La3InO is a metal, with no band gap. How wide is the band gap in Ga0.2In1.8Se3? It's 1.98 eV. Ga0.6In0.4Sb is a narrow-gap material whose band gap is 0.4 eV. UPd2In is a metal ($E_g$ = 0 eV).